Experimental results

- CoSi2 (Fm-3m, film, (111) face): Lower of the two preferred (most stable) heights, 5 and 6 monolayers, of CoSi2(111) islands that coexist on Si(111) at nominal coverages of 2.5 to 5 monolayers, one monolayer being 3.088 A; the islands carry an extra Si bilayer on top, not a bulk-like termination: value (experimental) 5 monolayers (Si-Co-Si trilayers)